Laboratory data

In the laboratory, Ta0.9W0.1C (Fm-3m) shows a Vickers hardness of 15.2 GPa. According to lab measurements, PtSb0.57Bi1.35 (Pa-3, load 0.245 N) has a Vickers hardness of 5.09 GPa. In the laboratory, MnCuO2 (C2/m, load 0.98 N) shows a Vickers hardness of 2.91 GPa. According to lab measurements, Cu0.03As1.94Te2.94 (C2/m, load 0.15 N) has a Vickers hardness of 1.8 GPa. In the laboratory, Pt0.612Rh0.388 (Fm-3m) shows a Vickers hardness of 0.951 GPa. According to lab measurements, Sc0.9Yb0.1BO3 (R-3c, along b) has a Vickers hardness of 6.85 GPa. In the laboratory, Cr3C2 (Pnma, polycrystal) shows a Vickers hardness of 24 GPa. In the laboratory, Ti3Mo7 (Im-3m, load 98 N) shows a Vickers hardness of 4.1 GPa. In the laboratory, Nb4AlC3 (P63/mmc, polycrystal) shows a Vickers hardness of 3.7 GPa. According to lab measurements, ReB2 (P63/mmc, load 0.49 N) has a Vickers hardness of 40.5 GPa. According to lab measurements, Fe (Im-3m) has a Vickers hardness of 0.596 GPa. According to lab measurements, PbSO4 (Pnma, load 0.98 N) has a Vickers hardness of 1.26 GPa. According to lab measurements, Cu6.68Ni3.17Mn0.08Fe0.07 (Fm-3m, load 9.81 N) has a Vickers hardness of 1.22 GPa. According to lab measurements, Al1.04Fe0.01Cu0.01As0.96O4 (P3121, load 0.196 N) has a Vickers hardness of 4.31 GPa. In the laboratory, SmMn2Si2 (I4/mmm, (001) face, load 0.49 N) shows a Vickers hardness of 6.5 GPa. According to lab measurements, Ni3S2 (R32, load 0.98 N) has a Vickers hardness of 2.26 GPa. According to lab measurements, Si3N4 (P31c, (11-20) face, load 0.98 N) has a Vickers hardness of 36 GPa. In the laboratory, AlV2C (P63/mmc, (0001) face, load 0.49 N) shows a Vickers hardness of 9.3 GPa. In the laboratory, W (Im-3m) shows a Vickers hardness of 3.04 GPa. According to lab measurements, NiSbS (P213) has a Vickers hardness of 6.1 GPa. According to lab measurements, Ru0.89Os0.08Ir0.03As2 (Pnnm, load 0.49 N) has a Vickers hardness of 10.6 GPa. According to lab measurements, VC (Fm-3m) has a Vickers hardness of 29 GPa. In the laboratory, TiO2 (P42/mnm) shows a Vickers hardness of 9.3 GPa. According to lab measurements, Tl8.6Pb0.8Gd0.6Te6 (I4/m, load 0.2 N) has a Vickers hardness of 1.19 GPa.